LuGa5Co
Band gap: 0 eV

Zn0.25Mn0.75Ga2Se4
Band gap: 2.52 eV

Gd3Sc2Ga3O12
Band gap: 6.4 eV

mercury selenogallate (HgGa2Se4)
Band gap: 1.95 eV